Co(SbO₃)₂ possesses a band gap of around 1.82 eV. Cobalt triphosphide possesses a band gap of 0.43 eV. UCoSn has no band gap: it is a metal. Consider magnesium cobalt hydride (Mg₂CoH₅), which has a band gap of 2.0 eV. Cobalt has no band gap: it is a metal. UCo₂ is metallic, so its band gap is 0 eV.